Reported measurements

Q: What shear modulus has been measured for CrCoNi (Fm-3m)?
A: 91 GPa.

Task: give the experimental result for CaSO6H4 (C2/c, 295 K).
Answer: shear modulus 15.4 GPa

Q: What shear modulus has been measured for RbI (Fm-3m)?
A: 5.03 GPa.

Task: give the experimental result for Y3Al5O12 (Ia-3d, 295 K).
Answer: shear modulus 114 GPa

Task: give the experimental result for RbBr (Fm-3m).
Answer: shear modulus 6.46 GPa

Q: What shear modulus has been measured for SiC1.017B0.015 (P63mc, 6-layer polytype, 98% dense, 293 K)?
A: 179 GPa.

Q: What shear modulus has been measured for Si0.929Al0.071O1.972H0.016 (P42/mnm)?
A: 207 GPa.

Q: What shear modulus has been measured for Fe0.971Ni0.029 (Im-3m)?
A: 79.7 GPa.

Q: What shear modulus has been measured for B6O (R-3m, polycrystal, 99% dense)?
A: 207 GPa.

Q: What shear modulus has been measured for CaGeO3 (Pnma)?
A: 109.5 GPa.

Task: give the experimental result for Pb (Fm-3m, the geometric mean of Voigt's and Reuss's estimates, extrapolated to 0 K, by ultrasonic pulse echo, on single crystals).
Answer: shear modulus 11.3 GPa

Q: What shear modulus has been measured for Ho2O3 (Ia-3, polycrystal)?
A: 65.54 GPa.

Task: give the experimental result for Ti (P63/mmc).
Answer: shear modulus 44 GPa

Q: What shear modulus has been measured for MgO (Fm-3m, rock salt, 300 K)?
A: 130.3 GPa.

Task: give the experimental result for KF (Fm-3m).
Answer: shear modulus 16.4 GPa

Q: What shear modulus has been measured for SrF2 (Fm-3m, 298 K)?
A: 35 GPa.

Q: What shear modulus has been measured for MnFeNi (Fm-3m, 293 K)?
A: 76.1 GPa.

Q: What shear modulus has been measured for NiAl (Pm-3m)?
A: 76 GPa.

Task: give the experimental result for Gd2O3 (C2/m, polycrystal).
Answer: shear modulus 58.8 GPa

Task: give the experimental result for Ti0.885Cr0.112O0.0018 (Im-3m, 295 K).
Answer: shear modulus 37 GPa

Task: give the experimental result for GeTe (R3m).
Answer: shear modulus 23.4 GPa

Q: What shear modulus has been measured for Ba0.92Ni4Sb6.7Sn5.3 (Im-3, 99% dense, 295 K)?
A: 45.48 GPa.

Task: give the experimental result for Mg1.97Li0.03Si0.3Sn0.7 (Fm-3m, doped, cubic antifluorite, 300 K).
Answer: shear modulus 35.2 GPa